Band gap
- Ga₄SnSe₇: 2.55 eV
- AgGaSnSe₄: 1.7 eV
- GaSe0.32Te0.68: 1.77 eV
- AgGaO₂ (β): 2.18 eV
- Gd₂S₃: 2.55 eV
- BaGdCuSe₃: 1.96 eV